strontium bismuth niobate (SrBi2Nb2O9)
Gap: 3.43 eV

Pb7Bi4Se13
Gap: 0.29 eV

Ca3Pd4Bi8
Gap: 0 eV

Ti3Bi
Gap: 0 eV